The energy gap of Ca3B6Rh8 is 0 eV, as it is metallic. The energy gap of Ca3Ge13Rh4 is 0 eV, as it is metallic.